Laboratory data

Task: give the experimental result for TbSi2Ni2 (I4/mmm).
Answer: unit cell a = 3.95 Å, c = 9.54 Å, 14.9 Å³ per atom

Task: give the experimental result for SiO2.056H0.112 (P42/mnm, 4-layer polytype).
Answer: unit cell a = 4.2 Å, c = 2.67 Å

Task: give the experimental result for ZnB4H12C3N2O8 (P212121, 293 K).
Answer: unit cell a = 7.05 Å, b = 7.83 Å, c = 19.22 Å, 8.8 Å³ per atom

Q: What unit cell has been measured for K2Hg2SCl4O3 (P21/m)?
A: a = 9.53 Å, b = 5.96 Å, c = 10.18 Å.

Q: What unit cell has been measured for MgH1.7F0.3 (P42/mnm, rutile solid solution, tetragonal, 300 K)?
A: a = 4.54 Å, c = 3.03 Å.

Task: give the experimental result for Mg2Au (Pnma).
Answer: unit cell a = 18.33 Å, b = 13.56 Å, c = 8.25 Å, 19.0 Å³ per atom

Task: give the experimental result for Ba2CaIrO6 (Fm-3m, 298 K).
Answer: unit cell a = 8.36 Å, 14.6 Å³ per atom

Task: give the experimental result for NaSbO3 (R-3).
Answer: unit cell a = 5.3 Å, c = 15.93 Å, 12.9 Å³ per atom

Task: give the experimental result for Sr2CuWO6 (I4/m).
Answer: unit cell a = 5.42 Å, c = 8.4 Å, 12.3 Å³ per atom

Task: give the experimental result for TaAs (I41md, body-centred tetragonal NbAs type).
Answer: unit cell a = 3.43 Å, c = 11.64 Å

Task: give the experimental result for Sm9Sb5O5 (P4/n, 296 K).
Answer: unit cell a = 10.03 Å, c = 8.98 Å, 23.8 Å³ per atom

Q: What unit cell has been measured for Ni2P2O7 (P21/c)?
A: 10.7 Å³ per atom.

Task: give the experimental result for YbIn4Ni (Cmcm).
Answer: unit cell a = 4.4 Å, b = 16.61 Å, c = 7.28 Å, 22.1 Å³ per atom

Q: What unit cell has been measured for Ag0.8Sn0.2 (P63/mmc)?
A: a = 2.97 Å, c = 4.78 Å.

Task: give the experimental result for Mn4Nb2O9 (P-3c1, powder, 295 K).
Answer: unit cell a = 5.33 Å, c = 14.31 Å

Q: What unit cell has been measured for Sm2MnNiO6 (P21/c, powder, 300 K)?
A: b = 5.52 Å.